Table 1. Band gap of some solids
Material	Eg (eV)
potassium triniobate	3.7
lithium metaborate	7.56
sodium molybdate	4.57
calcium tin oxide	4.4
thallium sesquioxide	1.4
sodium β-alumina	6.0